K10Zn4Ge4S17 is a wide-gap material. Its energy gap is 3.34 eV.

ZnV2O6 has an energy gap of 2.09 eV.

How wide is the energy gap in ZnCd2Se3? It's 1.99 eV.

The energy gap of Zn0.95Mg0.05O is 3.26 eV.

For UCo2Zn20, the energy gap is zero.

Cd0.9766Zn0.0234Te is a semiconductor. Its energy gap is 1.51 eV.

Mg0.27Zn0.73O is characterized by an energy gap of about 3.92 eV.

Co0.6Zn0.4Fe2O4 exhibits an energy gap of 1.32 eV.

The accepted value for the energy gap of Zn2GeO4 is 4.68 eV.

The conduction band of ZnS lies 3.67 eV above its valence band.